The band gap of Sc₆FeTe₂ is 0 eV, as it is metallic. With a band gap of 0.38 eV, BiTeI is a narrow-gap material.